Gap
- In1.2Ga0.8HgSe4: 1.79 eV
- InAs: 0.36 eV
- InS: 1.9 eV
- Ba₄In₈Sb₁₆: 0.1 eV